The band gap is 5.0 eV in Mg₂PN₃, against 1.9 eV in MgB₇. Mg₂CoH₅ is a semiconductor with a band gap of about 2.0 eV. What is the band gap of Mg(SbO₃)₂? It is around 4.05 eV.